The band gap of Cs2NaVCl6 is 2.64 eV. NaCl (E_g = 8.7 eV) is an insulator.